NdTe₂
Band gap: 0.48 eV

Li₂Nd₂Ti₃O₁₀
Band gap: 3.65 eV

Nd₂O₃
Band gap: 4.6 eV

NdHfO₂N
Band gap: 3.4 eV

NdS
Band gap: 0 eV

Ne
Band gap: 21.58 eV